Cs3Bi0.96Sb1.04Br9 has a wider gap (2.47 eV) than CsSnBr0.99Cl2.01 (2.42 eV). E_g(CsLi0.2W1.8O6) = 3.5 eV. Take the gap of Cs2BiAgCl6 to be 2.77 eV. CsCdTbSe3 is a semiconductor. Its gap is around 2.67 eV. How wide is the gap in CsHgSbSe3? It's 1.65 eV.